[experimental] Ge0.968Sn0.032 (Fd-3m, 52 nm, 295 K): unit cell = a = 5.684 Å
[experimental] GdPt0.941Zn1.059 (Pnma): unit cell = a = 6.952 Å, b = 4.199 Å, c = 8.048 Å
[experimental] Mn2FeSbO6 (P21/c, polycrystal, 295 K): unit cell = a = 5.246 Å, b = 5.399 Å
[experimental] Nb4Te12I (C2/c, 296 K): unit cell = 33.39 Å³ per atom
[experimental] RbScB4H16 (Pbcm, 293 K): unit cell = a = 7.651 Å, b = 11.182 Å, c = 11.244 Å, 10.93 Å³ per atom
[experimental] RbLiCrO4 (P63): unit cell = a = 5.463 Å, c = 9.147 Å, 16.89 Å³ per atom
[experimental] C6H4Cl6FeO8Ru2 (P21/c, 140 K): unit cell = a = 10.119 Å, b = 6.401 Å, c = 27.779 Å
[experimental] PrMg12 (I4/mmm): unit cell = a = 10.34 Å, c = 5.98 Å, 24.59 Å³ per atom
[experimental] YbFe4Cu3O12 (Im-3, 300 K): unit cell = a = 7.306 Å, 9.75 Å³ per atom
[experimental] C12H12F4O8Zn (P-1, 296 K): unit cell = 10.09 Å³ per atom
[experimental] Cu2Cd0.962Sn0.918Ga0.037Se3.821 (I-42m, 295 K): unit cell = a = 5.827 Å, c = 11.405 Å
[experimental] YB2Ir2 (Fddd): unit cell = a = 5.751 Å, b = 9.247 Å, c = 10.832 Å, 14.40 Å³ per atom
[experimental] CaZrAl9BO18 (P63): unit cell = a = 8.715 Å, c = 8.472 Å, 9.29 Å³ per atom
[experimental] C10H7N3 (P-1, 293 K): unit cell = 10.56 Å³ per atom
[experimental] KCrNiF6 (Fd-3m): unit cell = a = 10.24 Å
[experimental] Ba3V2O8 (R-3m): unit cell = a = 5.791 Å, c = 21.321 Å, 15.88 Å³ per atom